Reported measurements

- FeCl3 (R-3, 298.15 K): formation enthalpy (lab-measured) -399.4 kJ/mol
- Bi2S3 (Pnma): formation enthalpy (lab-measured) -143 kJ/mol
- ZnO (P63mc, 298 K): formation enthalpy (lab-measured) -350.6 kJ/mol
- HfH2 (I4/mmm): formation enthalpy (lab-measured) -142 kJ/mol
- Ag2Se (P212121, powder, 298.15 K): formation enthalpy (lab-measured) -42.72 kJ/mol
- GeI4 (Pa-3, powder, 298 K): formation enthalpy (lab-measured) -142.3 kJ/mol
- USi (I4/mmm, 298 K): formation enthalpy (lab-measured) -86.39 kJ/mol
- Cu2Se (P21/c, powder, 298.15 K): formation enthalpy (lab-measured) -65.7 kJ/mol
- Al2O3 (R-3c, 298.15 K): formation enthalpy (lab-measured) -1675 kJ/mol
- LiCl (Fm-3m): formation enthalpy (lab-measured) -408.5 kJ/mol
- Zr2Cu (I4/mmm, by calorimetry): formation enthalpy (lab-measured) -33 kJ/mol
- Mn2Sb (P4/nmm, powder, 298 K): formation enthalpy (lab-measured) -27.6 kJ/mol
- UH8O8 (C2/c, at 25 °C, by oxide melt solution calorimetry): formation enthalpy (lab-measured) -2344 kJ/mol
- BaH4(BrO)2 (C2/c): formation enthalpy (lab-measured) -1366 kJ/mol
- Cu10Zr7 (Aea2): formation enthalpy (lab-measured) -209.3 kJ/mol
- RbCl (Fm-3m, 298 K): formation enthalpy (lab-measured) -436 kJ/mol
- Pd2In (Pnma, powder, 320 K): formation enthalpy (lab-measured) -181.2 kJ/mol
- MnSe (Fm-3m, powder, 298 K): formation enthalpy (lab-measured) -156.5 kJ/mol
- PrBr3 (P63/m, powder, 298.15 K): formation enthalpy (lab-measured) -892 kJ/mol
- LiCl (Fm-3m, at 298 K): formation enthalpy (lab-measured) -408.3 kJ/mol
- VPt2 (Immm): formation enthalpy (lab-measured) -111.6 kJ/mol
- SnF4 (I4/mmm): formation enthalpy (lab-measured) -1171 kJ/mol
- GdFeO3 (Pnma, 298.15 K): formation enthalpy (lab-measured) -1360 kJ/mol
- NaI (Fm-3m, 298 K): formation enthalpy (lab-measured) -287.9 kJ/mol